Na2Ga2SnS6 is known to have a band gap of approximately 2.29 eV.

CsCu5S3 has a band gap of 1.41 eV.